Table 5. Band gap of some solids
Material	E_g (eV)
HfGeTe4	0.6
HfGe2	0
HfS1.36Se0.64	1.66
HfN	0
HfNb	0
Li2HfTeO6	3.98